How wide is the energy gap in Bi0.5Y0.5VO4? It's 2.7 eV. Sb5O7I's energy gap is approximately 3.3 eV.